Experimental results

| compound | value [In fraction x on the Ge site], experimental |
|---|---|
| GeTe (R3m, polycrystal): Critical In content x in Ge1-xInxTe at which the room-temperature structure changes from polar rhombohedral (below) to cubic (above); the rhombohedral distortion and the cell volume both decrease as x rises to this value, and the two phases coexist for x from 0.08 to 0.14 | 0.12 |